Experimental results

According to lab measurements, CaSO4 (Cmcm, at 589 nm, middle principal value) has a refractive index of 1.6.